Bandgap
- Cu2ZnSiTe4: 1.47 eV
- Na0.75Cu0.25In5S8: 1.85 eV
- CeCu3Al2: 0 eV
- copper(II) orthovanadate: 2.0 eV